{"formula": "SrHg (Pm-3m, powder)", "source": "measured", "unit cell": "a = 3.953 Å"}